Sr0.5Rb0.5BiO3 is a metal ($E_g$ = 0 eV).

RbCl has a wider energy gap (8.29 eV) than RbZn4As3 (0.58 eV).

The energy gap in Rb2Sn2S8 amounts to approximately 2.16 eV.